The conduction band of lanthanum orthochromite (LaCrO3) lies 3.21 eV above its valence band.

Chromic iodide has a 1.2 eV forbidden gap.

The forbidden gap of dichromium boride is 0 eV, as it is metallic.

Cr3Ge is metallic, so its forbidden gap is 0 eV.